For K3Rb3Zn4Sn3Se13, Eg = 2.6 eV.

Rb2Cd(SeO3)2 has a wider bandgap (4.75 eV) than Rb2LiVO4 (3.8 eV).

RbHfCuS3 possesses a bandgap of 1.7 eV.

Dirubidium telluride (Rb2Te) is a wide-gap material with a bandgap of 3.3 eV.

RbAgSe4's bandgap is 1.58 eV.